Experimental results

Researchers measured TiGa3 (I4/mmm) and found that its unit cell is a = 3.795 Å, c = 8.748 Å, 15.75 Å³ per atom. Researchers measured Nb0.7Ta0.3Se2 (P63/mmc) and found that its unit cell is a = 3.442 Å, c = 12.61 Å. Researchers measured CuH2C2IN (P-1) and found that its unit cell is a = 4.148 Å, b = 7.078 Å, c = 8.049 Å. Researchers measured C2H12B2N2 (P21/c, 100 K) and found that its unit cell is a = 4.576 Å, b = 6.811 Å. Researchers measured CsCaP3O9 (Pnma, 293 K) and found that its unit cell is a = 9.829 Å, b = 7.564 Å, c = 12.79 Å, 16.98 Å³ per atom. When RbAlF4 (P4/mbm) is measured, the unit cell is a = 5.125 Å, c = 6.283 Å, 13.75 Å³ per atom. When PoO2 (Fm-3m) is measured, the unit cell is a = 5.637 Å, 14.93 Å³ per atom. Researchers measured Sr2CuB2O6 (P21/c) and found that its unit cell is 12.26 Å³ per atom. Researchers measured Fe2RuSi (Fm-3m) and found that its unit cell is a = 5.79 Å. Researchers measured C3H3N3S3 (P-1, 173 K) and found that its unit cell is a = 6.969 Å, b = 8.807 Å, c = 11.356 Å. When C8H9BrOS (P-1, 296 K) is measured, the unit cell is 10.85 Å³ per atom. When ZrO2 (P21/c) is measured, the unit cell is 11.74 Å³ per atom. When Cs2CdI4 (P21/m) is measured, the unit cell is a = 7.827 Å, b = 8.397 Å, c = 11.05 Å. Researchers measured SmP2H2CO6 (C2/m, 100 K) and found that its unit cell is 11.74 Å³ per atom. When La2FeCoO6 (R-3c, powder, rhombohedral perovskite, Fe/Co disordered, hexagonal setting, 300 K) is measured, the unit cell is a = 5.494 Å, c = 13.234 Å. Researchers measured La1.9Ba0.1CuO4 (Cmce, 91 K) and found that its unit cell is b = 13.239 Å. Researchers measured TbNiH3SO7 (P212121, 223 K) and found that its unit cell is a = 6.168 Å, b = 6.515 Å, c = 13.264 Å, 10.25 Å³ per atom. When CsBa2Cr2F11 (I4/mmm, 293 K) is measured, the unit cell is a = 6.048 Å, c = 15.08 Å, 17.24 Å³ per atom. Researchers measured AlP3H6O12 (P2/c, 296 K) and found that its unit cell is 10.31 Å³ per atom. Researchers measured C6H11O2N (P21/c, 293 K) and found that its unit cell is 8.26 Å³ per atom. Researchers measured Ag (P63/mmc) and found that its unit cell is a = 2.886 Å, c = 10 Å, 18.04 Å³ per atom. Researchers measured CsCdN3O6 (Pm-3) and found that its unit cell is a = 5.39 Å, 14.24 Å³ per atom. When CsGeSe3 (Pna21, 293 K) is measured, the unit cell is a = 15.193 Å, b = 13.944 Å, c = 12.845 Å, 34.02 Å³ per atom. When Rb2KNiF6 (Fm-3m, powder) is measured, the unit cell is a = 8.73 Å. Researchers measured NiSnCu2 (Fm-3m) and found that its unit cell is a = 5.966 Å. When LaCrSb3 (Pbcm, powder, orthorhombic layered LaCrSb3 type, 5 K) is measured, the unit cell is a = 13.264 Å, b = 6.182 Å, c = 6.094 Å. When SrFeO3 (Pm-3m) is measured, the unit cell is a = 3.85 Å. When VNiSi (Pnma, powder) is measured, the unit cell is a = 5.956 Å. Researchers measured Cr0.54Mn0.54Fe0.54Co0.54Ni0.54Ga0.3O4 (Fd-3m, cubic spinel) and found that its unit cell is a = 8.338 Å. When K2SnCl6 (P4/mnc) is measured, the unit cell is a = 7.058 Å, c = 9.978 Å, 27.61 Å³ per atom. When LuHSe (P-6m2) is measured, the unit cell is a = 3.747 Å. When C6H14F4GeS2 (P21/c, 120 K) is measured, the unit cell is b = 8.515 Å.